The gap of Cd2P3I (1.74 eV) is narrower than that of caesium cadmium chloride (CsCdCl3) (4.75 eV).

CdCNi3 is a metal, with no gap.

Ag5Cd8 has no gap: it is a metal.

Cadmium phosphide is a semiconductor. Its gap is approximately 0.55 eV.

How wide is the gap in CaCd2P2? It's around 1.58 eV.

Take the gap of Cd(LuS2)2 to be about 2.5 eV.

The conduction band of Cd0.9Zn0.1Te lies 1.57 eV above its valence band.

Eg(cadmium diarsenide (CdAs2)) = 1.0 eV.

Consider ZnCd4Te5, which has a gap of around 1.64 eV.